CsCuS₆ is characterized by a forbidden gap of around 2.2 eV.

Consider CGSe (CuGaSe₂), which has a forbidden gap of approximately 1.68 eV.

The valence and conduction bands of copper cadmium germanium selenide are separated by 1.2 eV.

What is the forbidden gap of LaCu₅? It has none, as it is a metal.

It takes 1.04 eV to lift an electron across the forbidden gap of dicopper telluride (Cu₂Te).

How wide is the forbidden gap in Cu3NbS3.2Se0.8? It's approximately 2.43 eV.